NaH3(SeO3)2
Band-gap energy: 4.95 eV

LaGaO3
Band-gap energy: 4.4 eV

AgIO3
Band-gap energy: 3.4 eV

BaZn(SeO3)2
Band-gap energy: 3.8 eV

NaBiO3
Band-gap energy: 2.6 eV

Si2Al4O4N4
Band-gap energy: 5.0 eV

K2Fe4O7
Band-gap energy: 1.44 eV

ZrO2
Band-gap energy: 5.8 eV

BiOBr0.375I0.625
Band-gap energy: 1.76 eV

BiGaTeO6
Band-gap energy: 3.49 eV